As measured, DyH4C5O8 (P21/c, 296 K) is found to have a unit cell of 10.93 Å³ per atom.
As measured, Ho10Co3In10 (Pbam, powder) is found to have a unit cell of a = 25.402 Å, b = 23.948 Å, c = 3.571 Å.
B8P2H29IrC6S (P-1, 293 K) was studied experimentally, and its unit cell equals 9.80 Å³ per atom.
As measured, DyPS4 (I41/acd) is found to have a unit cell of a = 10.73 Å, c = 19.111 Å, 22.92 Å³ per atom.
As measured, ZnH12C3S4N6O4 (Pca21, 292 K) is found to have a unit cell of a = 11.174 Å, b = 7.801 Å, c = 15.542 Å, 11.29 Å³ per atom.
As measured, Li3AlSiO5 (Pna21, 296 K) is found to have a unit cell of a = 5.331 Å, b = 15.551 Å, c = 4.782 Å, 9.91 Å³ per atom.
As measured, ZrSe4Cl6 (P42/ncm) is found to have a unit cell of a = 10.896 Å, c = 10.41 Å, 28.09 Å³ per atom.
C9H5N (P-1, 173 K) was studied experimentally, and its unit cell equals 11.57 Å³ per atom.